Some typical values of the band gap are 0.95 eV for AgBiSeO, 4.6 eV for Sr2Ta2O7, 3.8 eV for Sr2GaNbO6, 2.75 eV for BiOBr, 1.8 eV for CeVO4 and 3.76 eV for Ca0.95Mn0.05MoO4.